Measured properties

BaF2 (Fm-3m): Piezo-optic constant q44 at 1.15 um: the change in inverse optical permittivity (1/n^2) along a [111] uniaxial stress minus that across it, per unit stress, tension positive. Positive means that tension along [111] lowers the index along the axis relative to the transverse one: n_par - n_perp = -(n^3/2) q44 stress by measurement -> value 0.95 1e-12 Pa^-1